Al1.002Fe0.003HO2 (Pnma, along b, 298 to 713 K) by measurement -> linear thermal expansion coefficient 8.5 10⁻⁶/K
Tm (P63/mmc, in the basal plane, 295 K) by measurement -> linear thermal expansion coefficient 8.8 10⁻⁶/K
Be2PN3 (Cmc21, powder, along a, 323 to 1173 K) by measurement -> linear thermal expansion coefficient 7.6 10⁻⁶/K
CrBO3 (R-3c, powder, 295 to 903 K) by measurement -> linear thermal expansion coefficient 6 10⁻⁶/K
BaRuO3 (P63/mmc, 6-layer polytype, powder, along c, 323 to 873 K) by measurement -> linear thermal expansion coefficient 12.3 10⁻⁶/K
MnO2 (P42/mnm, powder, along c, 298 to 673 K) by measurement -> linear thermal expansion coefficient 7 10⁻⁶/K
Sr (Fm-3m, 298 K) by measurement -> linear thermal expansion coefficient 22.5 10⁻⁶/K
Na3NpO4 (Fmmm, powder, along b, 298 to 973 K) by measurement -> linear thermal expansion coefficient 34.3 10⁻⁶/K